| Crystal | $E_g$ (eV) |
|---|---|
| Ba2CoO2Ag2Se2 | 1.49 |
| metallic silver (Ag) | 0 |